{"formula": "NbSi2 (P6422): Solubility limit of Ti replacing Nb in C40 NbSi2 at 1000 degC, as the lower end of the measured bracket (the limit lies between 76% and 79.5% Ti on the metal site)", "source": "experimental", "value [% of metal sites]": 76}